Cs2TiI2Br4 is a semiconductor. Its band gap is 1.38 eV. With a band gap of around 1.38 eV, potassium hexaiodotellurate(IV) (K2TeI6) is a semiconductor. Antimony telluroiodide (SbTeI) has a 1.28 eV band gap. Cd2P3I ($E_g$ = 1.74 eV) is a semiconductor.